Nb5SiB2
Bandgap: 0 eV

Tl2SiSe3
Bandgap: 2.1 eV

Mn3Si
Bandgap: 0 eV

Cu1.97Zn0.98Ge0.09Si0.93Se4
Bandgap: 2.04 eV